RuB2 (Pmmn) | lab-measured | unit cell a = 2.867 Å
V6O13 (P21/c) | lab-measured | unit cell 11.55 Å³ per atom
CaMnGe (P4/nmm, powder) | lab-measured | unit cell a = 4.227 Å, c = 7.201 Å
CuCr0.97Mg0.03O2 (R-3m, doped, 3R delafossite, hexagonal setting) | lab-measured | unit cell a = 2.975 Å, c = 17.091 Å
Cr1.3Fe0.7O3 (R-3c) | lab-measured | unit cell a = 4.995 Å, c = 13.614 Å
HfV2 (Fd-3m) | lab-measured | unit cell a = 7.398 Å, 16.87 Å³ per atom
C18H12N6NiS4 (P-1, 100 K) | lab-measured | unit cell 12.44 Å³ per atom
YbP3H6O6 (C2/m, 293 K) | lab-measured | unit cell 12.82 Å³ per atom
C16H15 (P-1, 100 K) | lab-measured | unit cell a = 8.157 Å, b = 8.816 Å, c = 9.173 Å
IrSn0.45Se1.55 (Pa-3, pyrite, Sn/Se disordered, 300 K) | lab-measured | unit cell a = 6.074 Å
C9H10NS (P-1, 298 K) | lab-measured | unit cell 10.04 Å³ per atom
Mg2MnP2O8 (P21/c) | lab-measured | unit cell 12.46 Å³ per atom
CdV2O6 (C2/m, powder) | lab-measured | unit cell a = 9.37 Å, c = 6.955 Å
Ba8Cu5.21Si6.79Ge33.34Sn0.57 (Pm-3n, type-I clathrate) | lab-measured | unit cell a = 10.658 Å
C4H5ClN2O4 (P21/c, 294 K) | lab-measured | unit cell a = 5.276 Å, b = 8.627 Å
Ta2NiO6 (P42/mnm) | lab-measured | unit cell a = 4.722 Å, c = 9.15 Å, 11.33 Å³ per atom
BF2 (P21/c) | lab-measured | unit cell 14.07 Å³ per atom
BaNdMn2O5.97 (P4/mmm) | lab-measured | unit cell a = 3.899 Å, c = 7.725 Å
EuHg (Pm-3m) | lab-measured | unit cell a = 3.88 Å, 29.21 Å³ per atom
InN (P63mc, powder, wurtzite) | lab-measured | unit cell a = 3.53 Å, c = 5.7 Å
AsI3 (R-3) | lab-measured | unit cell a = 7.209 Å, c = 21.436 Å, 40.19 Å³ per atom
H5PbC2SN6Cl (P21/c, 296 K) | lab-measured | unit cell 12.27 Å³ per atom
La4MgOs (F-43m, powder) | lab-measured | unit cell a = 14.362 Å
Na3BS3 (C2/c) | lab-measured | unit cell 20.90 Å³ per atom